The band gap is 1.55 eV for Cs₂FeAgCl₆, 6.53 eV for NH₄Zn₂BO₃Cl₂, 2.85 eV for Cs3Sb1.7Bi0.3Cl9 and 3.1 eV for Ba1.724H2.447Cl.